For LaNiC2, the band gap is zero. The accepted value for the band gap of Sr2NiTeO6 is about 3.71 eV. YbNi2B2C is a metal, with no band gap. The band gap of Ni3B is 0 eV, as it is metallic. With a band gap of approximately 0.46 eV, ZrNiSn is a narrow-gap material. HfNi2Al is a metallic conductor, and has no band gap. The band gap of Ni3Si is 0 eV, as it is metallic. The band gap of Lu2NiMnO6 is 1.56 eV. The band gap of Ni2P is 0 eV, as it is metallic. What is the band gap of Ni3CuN? It has none, as it is a metal.